Measured properties

## SiC (P63mc, 4-layer polytype, film): relative lattice mismatch (contraction positive) of a 4H-SiC epilayer with 4e19 N atoms per cm3 against its p-type 4H-SiC substrate
Measured results
value: 11.6 x 10^-5